KZrCuS3 is characterized by a band gap of 1.4 eV. The band gap in BaHf0.45Zr0.55S3 amounts to around 1.88 eV. With a band gap of about 1.6 eV, palladium(II) sulfide is a semiconductor. It takes 0.88 eV to lift an electron across the band gap of HfS1.81Te0.19.